How wide is the band gap in Sr₂CaWO₆? It's 3.6 eV. What is the band gap of NaBi(WO₄)₂? It is 3.47 eV. BiFeWO₆ possesses a band gap of about 2.35 eV. KY(WO₄)₂ is characterized by a band gap of 4.3 eV. What is the band gap of NaFe(WO₄)₂? It is about 2.3 eV. For CsZn0.25W1.75O6, $E_g$ = 3.5 eV.